Measured properties

Experiments find that TiCl3 (C2/m) has a unit cell of 23.4 Å³ per atom. Experiment gives BaLaGaO4 (P212121) a unit cell of a = 5.91 Å, b = 7.27 Å, c = 10.04 Å, 15.4 Å³ per atom. Experiments find that HfRh3 (Pm-3m) has a unit cell of a = 3.91 Å, 15.0 Å³ per atom. Experiments find that ErZnAsO (P4/nmm) has a unit cell of a = 3.93 Å, c = 8.81 Å. Experiment gives C18H15N2 (P-1, 296 K) a unit cell of 10.3 Å³ per atom. Experiments find that Mg3Sb2 (P-3m1, powder, trigonal A-type rare earth oxide structure) has a unit cell of a = 4.56 Å, c = 7.23 Å. Experiment gives BiVO4 (C2/c, monoclinic clinobisvanite) a unit cell of a = 5.19 Å, b = 11.7 Å, c = 5.09 Å. Experiment gives Au0.67Ag0.33Te2 (C2/m, 298 K) a unit cell of b = 4.44 Å. Experiments find that CaMnBi2 (P4/nmm) has a unit cell of a = 4.5 Å, c = 11.08 Å, 28.0 Å³ per atom. Experiment gives CsZrCuSe3 (Cmcm, 153 K) a unit cell of a = 3.9 Å, b = 15.84 Å, c = 10.21 Å, 26.3 Å³ per atom. Experiments find that Ca7Au3 (Pbca) has a unit cell of a = 6.67 Å, b = 20.74 Å, c = 18.04 Å, 31.2 Å³ per atom. Experiment gives YV2Al20 (Fd-3m, powder, cubic CeCr2Al20 type) a unit cell of a = 14.54 Å. Experiment gives KPH12CNO7 (P21/c, 293 K) a unit cell of 9.2 Å³ per atom. Experiment gives C10H8Br2Cl2N2Pd (P-1, 150 K) a unit cell of a = 5.46 Å, b = 6.96 Å, c = 9.59 Å. Experiment gives CdSeO3 (Pnma, 298 K) a unit cell of a = 6.28 Å, b = 8.09 Å, c = 5.29 Å, 13.4 Å³ per atom. Experiments find that CsGa2AgSe4 (P21/c, 93 K) has a unit cell of 28.9 Å³ per atom.